As measured, NaCON4H3 (Pmma) is found to have a unit cell of a = 6.45 Å, b = 5.87 Å, c = 5.62 Å, 10.6 Å³ per atom.
As measured, Gd3Ga2 (I4/mcm) is found to have a unit cell of a = 11.67 Å, c = 15.06 Å, 25.6 Å³ per atom.
Ni50Ti32Hf18 (P21/m) was studied experimentally, and its unit cell equals a = 3.05 Å, b = 4.09 Å, c = 4.85 Å.
CaCo0.369Ni1.571As2 (I4/mmm) was studied experimentally, and its unit cell equals a = 4.05 Å, c = 9.98 Å.
As measured, GaPt3 (P4/mbm, polycrystal) is found to have a unit cell of a = 5.47 Å, c = 7.89 Å.
Al1.997Fe0.003SiO5 (Pnnm) was studied experimentally, and its unit cell equals a = 7.79 Å.
PrNi2B2C (I4/mmm, polycrystal, 295 K) was studied experimentally, and its unit cell equals a = 3.71 Å.
LaCoB5O10 (P21/c) was studied experimentally, and its unit cell equals 9.6 Å³ per atom.
EuCuSb (P63/mmc) was studied experimentally, and its unit cell equals a = 4.51 Å.
As measured, TaIr (Pmma) is found to have a unit cell of a = 13.66 Å, b = 2.83 Å, c = 4.8 Å, 15.5 Å³ per atom.
As measured, Ti4Ni2C (Fd-3m, 296 K) is found to have a unit cell of a = 11.32 Å.
CuFe2S3 (Pnma, powder) was studied experimentally, and its unit cell equals a = 6.23 Å, b = 11.12 Å, c = 6.47 Å.